Laboratory data

compound, source, band gap [eV]
KI (Fm-3m), measured, 6.1
"TiO2 (I41/amd, nanostructure, UV-visible absorption)", measured, 3.37
"InSe (R3m, nanostructure, 3 layers, Photoluminescence, 300 K)", measured, 1.67
"Al0.758In0.242N (P63mc, film, spectroscopic ellipsometry, in the basal plane, 300 K)", measured, 3.85
"Ga2O3 (C2/m, film, beta (monoclinic), UV-Vis transmission and reflection)", measured, 4.96
"CuIn0.2Ga0.8S1.6Se0.4 (I-42d, optical absorption, 295 K)", measured, 2.01
"Nb2O5 (Pbam, nanostructure, orthorhombic, UV-Vis absorption, 300 K)", measured, 3.72
"Sb2Se2.08S0.92 (Pnma, nanostructure, room-temperature UV-vis-NIR absorption)", measured, 1.25
"CuSbSe2 (Pnma, film, optical absorption onset)", measured, 1.1
"Na2In2GeSe6 (Cc, powder, UV-vis-NIR diffuse reflectance)", measured, 2.47
"RuS1.95 (Pa-3, optical absorption)", measured, 1.36
"Cu2V2O7 (C2/c, optical absorption edge)", measured, 1.91
"HfS3 (P21/m, nanostructure, monoclinic ZrSe3-type, UV-vis-NIR absorption)", measured, 2.0
"Mg2Si (Fm-3m, polycrystal)", measured, 0.71
"(Al0.48Ga0.52)2O3 (C2/m, beta, monoclinic, XPS energy-loss onset)", measured, 5.79
"Zn0.99Fe0.01S (P63mc, nanostructure, UV-visible absorption edge)", measured, 3.91
"CuIn0.9Ga0.1S0.2Se1.8 (I-42d, optical absorption, 295 K)", measured, 1.08
"Cs3Sb0.48Bi1.52Cl9 (P321, diffuse reflectance)", measured, 2.88
"BiOBr0.125I0.875 (P4/nmm, diffuse-reflectance absorption edge)", measured, 1.75
"GaS (P63/mmc, film, hexagonal beta-GaS, 2H, spectroscopic ellipsometry, 300 K)", measured, 2.5
"In2Se3 (R3m, nanostructure, alpha, layered, optical absorption)", measured, 1.43
"Nb2O5 (P2/m, powder, monoclinic, diffuse reflectance spectroscopy)", measured, 3.1